The gap is 4.93 eV for gadolinium orthoniobate and 4.5 eV for calcium gadolinium aluminate (CaGdAlO4).